Measured properties

Task: give the experimental result for LaMnO3 (Pnma).
Answer: bulk modulus 108 GPa

Q: What bulk modulus has been measured for MnTe (F-43m)?
A: 37 GPa.

Task: give the experimental result for NiAl (Pm-3m).
Answer: bulk modulus 158 GPa

Q: What bulk modulus has been measured for CeAl3 (P63/mmc, powder, 295 K)?
A: 53.6 GPa.

Q: What bulk modulus has been measured for CeCoIn5 (P4/mmm, powder, tetragonal HoCoGa5 type, 295 K)?
A: 78.2 GPa.

Task: give the experimental result for SnSb2Te4 (R-3m, powder, 300 K).
Answer: bulk modulus 31.6 GPa

Q: What bulk modulus has been measured for Ca5P3O13H (P63/m, powder)?
A: 97.5 GPa.

Q: What bulk modulus has been measured for Mg (P63/mmc, powder, hcp, 300 K)?
A: 36.8 GPa.

Q: What bulk modulus has been measured for Ca3V2O8 (R3c, powder, trigonal whitlockite-related, 296 K)?
A: 69 GPa.

Q: What bulk modulus has been measured for HgTe (F-43m)?
A: 42.2 GPa.

Task: give the experimental result for Mo3Sb5.5Te1.5 (Im-3m, cubic, 300 K).
Answer: bulk modulus 110 GPa

Task: give the experimental result for CaCO3 (R-3c).
Answer: bulk modulus 73.5 GPa

Q: What bulk modulus has been measured for LaSe (Fm-3m, powder)?
A: 74 GPa.

Q: What bulk modulus has been measured for ZrW2O8 (P213, alpha, cubic, 300 K)?
A: 74.5 GPa.

Task: give the experimental result for RbI (Pm-3m, extrapolated to zero pressure, where this structure is unstable, at 300 K, by x-ray diffraction under compression, on a polycrystal).
Answer: bulk modulus 13.7 GPa

Q: What bulk modulus has been measured for Mg0.44Fe0.56O (Fm-3m)?
A: 155.8 GPa.

Q: What bulk modulus has been measured for Mg (P63/mmc, powder, hcp, 300 K)?
A: 32.5 GPa.

Q: What bulk modulus has been measured for NiF2 (P42/mnm)?
A: 119 GPa.

Q: What bulk modulus has been measured for Sm2Ir2O7 (Fd-3m, powder, cubic pyrochlore, 300 K)?
A: 198.4 GPa.

Q: What bulk modulus has been measured for PbS (Fm-3m, powder, alpha, rock salt (B1))?
A: 51 GPa.

Task: give the experimental result for FePO4 (Cmcm, powder).
Answer: bulk modulus 104 GPa

Task: give the experimental result for Si0.29Ge0.71 (Fd-3m, 295 K).
Answer: bulk modulus 82.4 GPa

Task: give the experimental result for Be2SiO4 (R-3).
Answer: bulk modulus 212.8 GPa

Task: give the experimental result for V (Im-3m).
Answer: bulk modulus 162 GPa

Task: give the experimental result for AlH3 (R-3c, powder).
Answer: bulk modulus 45.3 GPa

Task: give the experimental result for SnCl2 (Pnma, powder, cotunnite, 300 K).
Answer: bulk modulus 27.9 GPa

Q: What bulk modulus has been measured for CH4N2S (Pnma, 293 K)?
A: 7.56 GPa.

Q: What bulk modulus has been measured for Zn(CN)2 (Pn-3m, powder, cubic, head-to-tail disordered cyanide, 50 K)?
A: 38.5 GPa.

Q: What bulk modulus has been measured for V (Im-3m)?
A: 158.9 GPa.

Task: give the experimental result for UPt3 (P63/mmc).
Answer: bulk modulus 208.1 GPa

Task: give the experimental result for Al2Cu (I4/mcm, 4.2 K).
Answer: bulk modulus 113.4 GPa

Q: What bulk modulus has been measured for Fe0.81Ga0.19 (Im-3m, 295 K)?
A: 182 GPa.